Values from experiment

[measured] ZnHOF (Pnma): unit cell = a = 10.228 Å, b = 3.112 Å, c = 4.716 Å, 9.38 Å³ per atom
[measured] C10H5ClO3 (P-1, 100 K): unit cell = 11.05 Å³ per atom
[measured] K3Ir2O6 (R-3, 100 K): unit cell = a = 10.791 Å, c = 10.505 Å, 16.05 Å³ per atom
[measured] W0.954Nb0.046 (Im-3m): unit cell = a = 3.165 Å
[measured] SmP2H9O11 (P21/c): unit cell = 9.77 Å³ per atom
[measured] SmSF (P4/nmm): unit cell = a = 3.872 Å, c = 6.875 Å, 17.18 Å³ per atom
[measured] BaTiO3 (P4mm, tetragonal perovskite, 300 K): unit cell = a = 3.993 Å, c = 4.036 Å
[measured] KH2PO4 (I-42d, tetragonal paraelectric): unit cell = a = 7.45 Å
[measured] BaEr2CuO5 (Pnma): unit cell = a = 12.12 Å, b = 5.613 Å, c = 7.093 Å, 13.40 Å³ per atom
[measured] NdOs4Sb12 (Im-3, filled skutterudite, LaFe4P12-type, 296 K): unit cell = a = 9.307 Å
[measured] ThSnPt (F-43m): unit cell = a = 6.736 Å
[measured] CdTe0.9S0.1 (F-43m): unit cell = a = 6.417 Å